The bandgap is 1.88 eV for Cs2PtBr6, 1.8 eV for Cs3BAs2, 3.55 eV for Cs2SnCl2.68Br3.32 and 1.43 eV for Cs2SnI3Br3.